Consider Cs2TeBr4I2, which has a bandgap of 1.73 eV. Cs2Sn2Br3I3 has a bandgap of approximately 1.56 eV. CsCuS6 has a bandgap of approximately 2.2 eV. CsCdGdSe3 has a bandgap of approximately 2.6 eV.